AgCNO ($E_g$ = 4.0 eV) is a wide-gap material. Take the bandgap of LaTaO2N to be 1.9 eV.